What is the band gap of MgSn(OH)6? It is 4.09 eV. Nb8Cu2O21 is a semiconductor. Its band gap is about 1.65 eV. Bismuth orthogermanate (Bi4Ge3O12) has a band gap of about 4.1 eV. It takes about 3.14 eV to lift an electron across the band gap of Sr3Sc2Cu2S2O5. For holmium orthochromite, the band gap is 3.29 eV. The conduction band of tritin tetraoxide (Sn3O4) lies around 2.9 eV above its valence band. The band gap in zinc iodate amounts to around 3.9 eV. Yttrium titanium oxysulfide (Y2Ti2O5S2) and Sr2CaWO6 have band gaps of 1.9 and 3.6 eV, respectively. The band gap of strontium gallate is around 4.7 eV.